Table 1. Energy gap of some solids
Material	Eg (eV)
ReSi2	0.13
Ti2Rh	0
ZnRh2O4	2.2
Zr75Rh25	0
BiRhO3	1.3
Rh4Sc5Si10	0